formula	unit cell (experimental)
Nb2SC (P63/mmc, powder, 300 K)	a = 3.297 Å, c = 11.547 Å